[experimental] Si2Mo (I4/mmm, 1673 K): Solid solubility limit of Ru in tetragonal MoSi2 at 1400 °C: the highest Ru content found in the MoSi2 phase in equilibrium with neighbouring Mo-Ru-Si phases, in at.% of all atoms (0.7 at.% is about 2% of the Mo sites): value = 0.7 at.% Ru